Measured properties

Ca3In2As4 (Pnnm) was studied experimentally, and its unit cell equals b = 16.212 Å. As measured, Sb2Te3 (R-3m, rhombohedral tetradymite type) is found to have a unit cell of a = 4.26 Å.